Band gap
- Tc: 0 eV
- CsInTe2: 2.16 eV
- HfGeTe4: 0.6 eV
- Cd0.245Hg0.755Te: 0.14 eV
- GeSbBiTe4: 0.2 eV
- Ag2Te: 0.06 eV
- SnTe: 0.18 eV
- AgTe: 0.73 eV
- NaTePO5: 3.83 eV
- CuGaTe2: 1.23 eV